Consider tungsten(IV) sulfide, which has a band gap of 1.35 eV.

CdMo₆S₈ is a metallic conductor, and has no band gap.

What is the band gap of ZnBaOS? It is 3.9 eV.

Germanium disulphide (GeS₂) is a wide-gap material. Its band gap is 3.4 eV.

Ga₄SnS₇ is a wide-gap material. Its band gap is around 3.1 eV.

E_g(BaHf0.54Zr0.46S3) = 1.94 eV.

Nb₂PdS₅ has a band gap of 0 eV. It is a metal.

LaS₃Y has a 2.0 eV band gap.

Neodymium sesquisulfide (Nd₂S₃) is a semiconductor. Its band gap is 2.65 eV.

CsZnAgS₂ has a 2.12 eV band gap.